Y₃Ru₄Ge₁₃ is a metal (Eg = 0 eV). The conduction band of Hg₂GeSe₄ lies 1.17 eV above its valence band. BGGSe (BaGa₂GeSe₆) exhibits an energy gap of 2.22 eV. CuLa₃GeSe₇ has a 2.0 eV energy gap. Germanium(II) sulfide exhibits an energy gap of 1.65 eV. Ge₂Zr is metallic, so its energy gap is 0 eV. With an energy gap of 1.59 eV, Cu₆GeWSe₈ is a semiconductor. Mn0.55Zn0.45GeN2 is a semiconductor with an energy gap of 2.6 eV. The accepted value for the energy gap of Ge0.8Si0.2 is 0.86 eV. Ho(FeGe)₂ is a metallic conductor, and has no energy gap.